For Zr0.8Ti0.2S3, the band gap is 1.65 eV.

Another example is titanium oxybromide (TiOBr), with a band gap of about 1.65 eV.

Ti(SnO2)2 has a band gap of approximately 1.5 eV.

Ti0.95Zr0.05O2 is a semiconductor with a band gap of 2.81 eV.

For Bi0.5Na0.5TiO3, Eg = 3.3 eV.

For cesium titanium iodide (Cs2TiI6), the band gap is 1.02 eV.